What is the bandgap of Mg3Sb2? It is 0.82 eV.

Mg3Pb3TeP2O14 exhibits a bandgap of about 4.96 eV.

MgCu2 is a metal (Eg = 0 eV).

TlMg has no bandgap: it is a metal.

For Lu2EuSe4, Eg = 1.7 eV.

LuGa3 is a metal, with no bandgap.

For Ir4Lu5Si10, the bandgap is zero.

What is the bandgap of LuBi? It has none, as it is a metal.

The bandgap of LuNi2B2C is 0 eV, as it is metallic.

For LuGe2, the bandgap is zero.